[lab-measured] Zn(RhO2)2 (Fd-3m, powder, 300 K): Critical composition of the cubic (Fd-3m) to Jahn-Teller tetragonal (I41/amd) change when Cu replaces Zn in ZnRh2O4, given as the Zn fraction remaining on the A site: the spinel stays cubic for Zn fractions from 1 down to about 0.6 (up to about 40% Cu) and is tetragonal at Zn fraction 0.5 and below, with the same symmetry at 300 K and 4 K: value = 0.6 Zn fraction x in Cu1-xZnxRh2O4